C2H8CdI2N4S2 is known to have a gap of approximately 3.83 eV. For Hg3S2I2, the gap is approximately 2.25 eV. Going from Ag3SI (β) to silver tetraiodobismuthate (AgBiI4), the gap rises from 1.11 eV to 1.72 eV. For mercurous iodide, E_g = 2.37 eV. It takes around 2.3 eV to lift an electron across the gap of antimony(III) iodide (SbI3). LiIn(IO3)4 exhibits a gap of 4.27 eV. The valence and conduction bands of CsSnIBr2 are separated by 1.65 eV. With a gap of 6.1 eV, lithium iodide is an insulator. Ho2Al3Si2 has no gap: it is a metal.